Reported measurements

NbB2 (P6/mmm, polycrystal): Approximate solubility limit of Ni on the Nb sites of as-cast NbB2, as the nominal x in Nb1-xNixB2 beyond which the lattice stops contracting by measurement -> value 0.09 Ni atoms per formula unit